For Pt2Y3, the band gap is zero. For YCu2, the band gap is zero. With a band gap of about 2.1 eV, Bi1.5Sb0.5YO4Cl is a semiconductor. The band gap of Pt2Si2Y is 0 eV, as it is metallic. What is the band gap of B4Ru4Y? It has none, as it is a metal. The band gap of Y3Co is 0 eV, as it is metallic.